Sr2Ni0.2Zn0.8TeO6 (Eg = 4.05 eV) is a wide-gap material. Consider BT2 (BaTi2O5), which has a bandgap of around 3.4 eV.